Some typical values of the band gap are 3.8 eV for Lu3NbO7, 0 eV for LuRh2, 0 eV for LuCu2Si2, 1.5 eV for Cu3LuS3, 3.2 eV for CaMg2N2 and 2.7 eV for Cd0.56Mg0.44Se.